CoPS
Forbidden gap: 0.4 eV

Cs2InP2S7
Forbidden gap: 3.24 eV